formula	highest zone-centre phonon (experimental) [cm⁻¹]
Sr3(PO4)2 (R-3m, powder)	1070
In3SbP2 (F-43m)	295
SbSeI (Pnma, film)	206
BaSr(MoO4)2 (I41/a)	892
KLaNb2O7 (C222, powder)	930
CrGeTe3 (R-3, rhombohedral van der Waals layered, 12 K)	298
C4H3FeO4P (Cc, powder)	2350
CdP2 (P43212)	466
Cu2O (Pn-3m, cuprite)	605
GaSb (F-43m, film, zinc blende, 300 K)	226
MgAl2O4 (Fd-3m, cubic spinel)	768
AlAs (F-43m, zinc blende)	363